Fe3C
Bandgap: 0 eV

C16H24Br2Cl2CuN2
Bandgap: 2.09 eV

Sc3NiC4
Bandgap: 0 eV

ErNi2B2C
Bandgap: 0 eV

Na2FeH4C5(N2O)3
Bandgap: 2.45 eV

WC
Bandgap: 0 eV

C26H16
Bandgap: 1.4 eV

CeMo2Si2C
Bandgap: 0 eV

Ta2C
Bandgap: 0 eV

VC0.5
Bandgap: 0 eV